The bandgap in K0.8Fe1.6Se2 amounts to around 0.5 eV.

YFeO3 ($E_g$ = 2.6 eV) is a semiconductor.

Fe2P has no bandgap: it is a metal.

Fe5Si3 is metallic, so its bandgap is 0 eV.